Some typical values of the bandgap are 4.4 eV for SrTa2O6 (orthorhombic), 0 eV for SrCr2As2, 3.58 eV for Ba0.75Sr1.25ZnWO6, 0 eV for SrPb3, 4.1 eV for SrS and 2.7 eV for Sr2CaMoO6.